Si0.95Ge0.05 (Fd-3m, diamond-type random alloy, 300 K) by measurement -> highest zone-centre phonon 517 cm⁻¹
CS2 (Cmce) by measurement -> highest zone-centre phonon 1530 cm⁻¹
TiO2 (P42/mnm, rutile) by measurement -> highest zone-centre phonon 826 cm⁻¹
SiO2 (P41212, powder) by measurement -> highest zone-centre phonon 1196 cm⁻¹
NiPS3 (C2/m, monoclinic layered, 300 K) by measurement -> highest zone-centre phonon 588.4 cm⁻¹
BaS (Fm-3m) by measurement -> highest zone-centre phonon 150 cm⁻¹
P (Cmce, few layer, orthorhombic black phosphorus (A17), 300 K) by measurement -> highest zone-centre phonon 468 cm⁻¹
WSSe (P3m1, monolayer, Janus 2H-type monolayer, 10 K) by measurement -> highest zone-centre phonon 423 cm⁻¹
CsBrF6 (R-3, powder) by measurement -> highest zone-centre phonon 562 cm⁻¹
Na3AlF6 (P21/c, powder, 295 K) by measurement -> highest zone-centre phonon 608 cm⁻¹
KN3 (I4/mcm) by measurement -> highest zone-centre phonon 2002 cm⁻¹
EuFe2As2 (I4/mmm) by measurement -> highest zone-centre phonon 263.4 cm⁻¹
Sb2Te2Se (R-3m, rhombohedral tetradymite-type, 300 K) by measurement -> highest zone-centre phonon 168 cm⁻¹
KAgF3 (Pnma, powder, 123 K) by measurement -> highest zone-centre phonon 464 cm⁻¹
BaZr(GeO3)3 (P-6c2, powder) by measurement -> highest zone-centre phonon 908 cm⁻¹
I2O5 (P21/c) by measurement -> highest zone-centre phonon 834 cm⁻¹